Strontium bromide iodide is characterized by a band gap of 5.7 eV.

SrSn4 has no band gap: it is a metal.

The band gap of distrontium cuprate (Sr2CuO3) is around 1.5 eV.

Another example is Sr2WO5, with a band gap of 4.0 eV.